Cu2.10Zn1.02Ge0.77Si0.20Se4 is a semiconductor whose bandgap is around 1.41 eV.

For Nb5SiB2, the bandgap is zero.

Cu6Si6O24H12 is known to have a bandgap of about 3.8 eV.

Ir2Si2Th has no bandgap: it is a metal.